The energy gap is 6.0 eV for La2O3, 2.8 eV for LaSF, 0 eV for LaNi2P2, 3.0 eV for LaGaS2O, 8.0 eV for Li3PO4 and 3.61 eV for Li2In2SiS6.